| Compound | Band gap (eV) |
|---|---|
| Cs2HgGe3S8 | 3.27 |
| cesium nonachlorodibismuthate (Cs3Bi2Cl9) | 3.28 |
| Cs2Mo12Se14 | 0 |
| CsPbPSe4 | 2.08 |